Table 9. Gap of some solids
Material	$E_g$ (eV)
NaIn0.9Fe0.1O2	2.8
NdCrO3	3.1
YbNbO4	4.9
Ti0.99Sn0.01O2	3.32